Table 3. Energy gap of some solids
Material	$E_g$ (eV)
PdPAs	0.45
CePd₂Al	0
BiPd₂	0
SrPd₂Sb₂	0
Pd₂Si	0
K₂PdC₂	2.55
Li₂PdO₃	2.29
LuPd₃	0
SrPd₃O₄	0.22
Pd1.5Te2	0